Zinc monoarsenide (ZnAs)'s band gap is 0.9 eV. Ba₂AsSbSe₅'s band gap is about 1.43 eV.